composition & method & unit cell \\
\hline
ErCr6Ge6 (P6/mmm) & experiment & a = 5.15 Å, c = 8.26 Å \\